EuCu5 is a metal, with no band gap.

Cs3Cu2I5 is a wide-gap material. Its band gap is 3.8 eV.

Sr2InO3CuS possesses a band gap of around 2.29 eV.

YbAgCu4 has no band gap: it is a metal.

The band gap of Cu2MgSiS4 is about 3.2 eV.

For SrCu2As2, the band gap is zero.

The conduction band of Cu2V2O7 lies about 2.2 eV above its valence band.

With a band gap of 1.41 eV, Gd2CuO4 is a semiconductor.

The band gap of Ba3Sc1.5In0.5O5Cu2S2 is about 2.8 eV.

Another example is ZnCu1.6Ag0.4SnSe4, with a band gap of about 0.95 eV.